C10H4N4S4's energy gap is 2.61 eV.

KAgCdS2 is characterized by an energy gap of about 1.92 eV.